With a band gap of 2.67 eV, PbSbO2Br is a semiconductor. Consider CsPbBr2Cl, which has a band gap of 2.57 eV. Pb3Nb4O13 has a wider band gap (2.95 eV) than Sr1.31Pb0.69GeSe4 (1.65 eV). RbPb2Cl5 exhibits a band gap of 4.83 eV. Zr3Pb has a band gap of 0 eV. It is a metal.